Table 3. Energy gap of some solids
Material	$E_g$ (eV)
lutetium nitride (LuN)	1.6
PrLuSe3	1.56
lutetium orthophosphate	8.27
Lu0.5Yb0.5VO4	3.66
Lu2SO2	4.48
Cd(LuS2)2	2.5